Laboratory data

According to lab measurements, CuC2N3 (Cmcm, powder) has a highest zone-centre phonon of 2294 cm⁻¹.